Q: What electrode voltage has been measured for Li2FeSiO4 (Pmn21, roughly, from Li₂FeSiO₄ to LiFeSiO₄, in the first cycle, by electrochemical cycling, for Li)?
A: 3.1 V.

Task: give the experimental result for LiBi (P4/mmm, between LiBi and Bi, at 120 °C, from charge and discharge curves, on a ball-milled composite, for Li).
Answer: electrode voltage 0.82 V

Q: What electrode voltage has been measured for LiTiS2 (P-3m1, roughly, a mean between TiS₂ and LiTiS₂, from the discharge of a cell, for Li)?
A: 2.1 V.